Table 5. Band gap of some solids
Material	$E_g$ (eV)
Sr₂YTaO₆	4.7
TaO₂F	4.1
TbCrO₃	3.27
CsCdTbSe₃	2.67